composition & method & magnetic order \\
\hline
NiMoO4 (P2/c, at low temperature) & experiment & antiferromagnetic \\
InPtSm (P-62m, by magnetisation and resistivity, at low temperature) & experiment & ferromagnetic \\
FeBi4S7 (C2/m, powder, monoclinic C2/m, 6 K) & experiment & antiferromagnetic \\
GdGe3Ni (Cmmm, of the Gd moments, in a collinear pattern, on a single crystal, at low temperature, for Gd) & experiment & antiferromagnetic \\